The valence and conduction bands of Bi2Te1.5S1.5 are separated by 0.2 eV.

What is the band gap of NbTe₄? It has none, as it is a metal.

Sn1.03Te has a 0.21 eV band gap.

The conduction band of CoTeO₄ lies 2.42 eV above its valence band.